The forbidden gap is 3.4 eV for cuprous chloride (CuCl), 2.0 eV for vanadium oxymonochloride, 2.8 eV for Bi3O4Cl, 1.89 eV for NbS2Cl2, 2.91 eV for cesium europium chloride and 7.5 eV for cesium lithium yttrium chloride (Cs2LiYCl6).